Consider Ca0.98Mg0.02TiO3, which has an energy gap of around 3.44 eV. Calcium nitride (Ca3N2) is a semiconductor with an energy gap of around 1.55 eV. Ca3Ir4Ge4 is metallic, so its energy gap is 0 eV. For CaMg1.42Zn0.58N2, the energy gap is 2.8 eV. E_g(dicalcium lead tetraoxide) = 2.94 eV. Ca3Mn2O7 is known to have an energy gap of 1.29 eV. CaAu5 is a metal (E_g = 0 eV). The conduction band of Ca2FeOsO6 lies 1.2 eV above its valence band. Pb3Ca is metallic, so its energy gap is 0 eV. C14H8S2 has a 3.25 eV energy gap.